The accepted value for the energy gap of Li6PS5I is 3.91 eV. CuLa3GeS7's energy gap is 2.57 eV. La2CuSbS5 possesses an energy gap of approximately 2.06 eV. Consider cobalt phosphosulfide (CoPS), which has an energy gap of about 0.4 eV. The accepted value for the energy gap of Y3GaS6 is 2.88 eV. Pb0.8Sn0.2S is characterized by an energy gap of around 1.22 eV. The energy gap of Zn0.1Cd0.9Te0.1S0.9 is around 2.16 eV. FeC2(SN)2 has a 3.2 eV energy gap. The energy gap of SrTmCuS3 (2.57 eV) is narrower than that of K2Ag2SnS4 (2.66 eV).